calcium pyroantimonate (Ca2Sb2O7)
Band gap: 4.02 eV

trilithium vanadate (Li3VO4)
Band gap: 3.87 eV

Hg(CNO)2
Band gap: 4.4 eV

InOOH
Band gap: 3.7 eV

ferric niobate (FeNbO4)
Band gap: 2.05 eV

KBiFe2O5
Band gap: 1.6 eV